Some typical values of the bandgap are 0 eV for FeCo, 3.2 eV for CoC₂(SN)₂, 0 eV for CeCo₉Si₄, 0 eV for YCo₂, 0 eV for UCoSn, 0 eV for Co₄Sc₅Si₁₀, 0 eV for Co₂Sc, 1.4 eV for La₂Co₂Se₂O₃, 3.5 eV for Sr₂Co(BO₃)₂ and 0.23 eV for CoSb₃.